Band gap
- copper cadmium germanium selenide: 1.2 eV
- C10H4N4S4: 2.61 eV
- Cu(OH)Cl: 2.4 eV
- Ba1.724H2.447Cl: 3.1 eV